When TaPt3 (Pmmn) is measured, the unit cell is a = 4.56 Å, b = 5.54 Å, c = 4.87 Å, 15.4 Å³ per atom.
Researchers measured ZnC6N10H4S2 (C2/c, 173 K) and found that its unit cell is 13.0 Å³ per atom.